Laboratory data

Mo4Re2Te8 (R-3, powder, trigonal Chevrel phase, hexagonal setting) by measurement -> unit cell a = 10.233 Å, c = 11.53 Å
Na3TlO2 (Pnma) by measurement -> unit cell a = 11.456 Å, b = 6.707 Å, c = 5.368 Å, 17.18 Å³ per atom
LiLa2MoO6 (P21/c, 295 K) by measurement -> unit cell 12.54 Å³ per atom
LaCuTeS (P21/c, 153 K) by measurement -> unit cell 23.46 Å³ per atom
Sn4P3 (R-3m, 295 K) by measurement -> unit cell a = 3.971 Å, c = 35.397 Å
Fe7P6H4O24 (P-1, 293 K) by measurement -> unit cell 10.49 Å³ per atom
YZrSb (I4/mmm, powder) by measurement -> unit cell a = 4.245 Å
Fe7C3 (Pnma) by measurement -> unit cell a = 4.537 Å, b = 6.892 Å, c = 11.913 Å, 9.31 Å³ per atom
C4H8CuN2O4 (P21/c, 298 K) by measurement -> unit cell a = 9.427 Å
CeMnSi2 (Cmcm) by measurement -> unit cell a = 4.103 Å, b = 17.489 Å, c = 4.027 Å, 18.06 Å³ per atom
YMnO3 (Pnma, 50 K) by measurement -> unit cell c = 5.245 Å
RePbClO4 (Pmn21, 173 K) by measurement -> unit cell a = 5.68 Å, b = 9.439 Å, c = 4.466 Å, 17.10 Å³ per atom
MoC4O4F6 (P-1, 173 K) by measurement -> unit cell 13.44 Å³ per atom
GdMnGe (Pnma) by measurement -> unit cell a = 7.123 Å, b = 4.162 Å, c = 8.18 Å, 20.21 Å³ per atom
DyBi2BrO4 (P4/mmm, powder) by measurement -> unit cell a = 3.875 Å, c = 9.15 Å
La0.14Y0.86H2 (Fm-3m) by measurement -> unit cell a = 5.273 Å
RbZnSClO4 (P21/c) by measurement -> unit cell 18.04 Å³ per atom
Cu10Sn3 (P63/m) by measurement -> unit cell a = 7.313 Å, c = 7.87 Å, 14.02 Å³ per atom
TaCuS3 (Pnma) by measurement -> unit cell a = 9.49 Å, b = 3.53 Å, c = 11.82 Å, 19.80 Å³ per atom
CrBr3 (R-3, powder, rhombohedral BiI3 type, hexagonal setting, 300 K) by measurement -> unit cell a = 6.302 Å, c = 18.332 Å
Fe2AgS3 (P21/c) by measurement -> unit cell 20.59 Å³ per atom
La0.95Sr0.05CoO3 (R-3c, rhombohedral perovskite, 300 K) by measurement -> unit cell a = 5.386 Å
Cs3InP2 (P-1) by measurement -> unit cell 38.09 Å³ per atom
ScNiGe (Pnma, powder) by measurement -> unit cell b = 4.076 Å